Sn₃Se₅S has a band gap of 1.41 eV.

KAgCdS₂ possesses a band gap of 1.92 eV.

For Li₂TeS₃, the band gap is approximately 1.95 eV.

It takes 2.15 eV to lift an electron across the band gap of Na₈Eu₂(Ge₂S₆)₂.